Some typical values of the energy gap are 1.71 eV for Tl₂CdGeSe₄, 2.01 eV for CsCdTmTe₃, 0 eV for Cd, 0.23 eV for Cd0.2995Hg0.7005Te, 3.76 eV for Li₂CdSiS₄ and 2.62 eV for Na₆Cd₇S₁₀.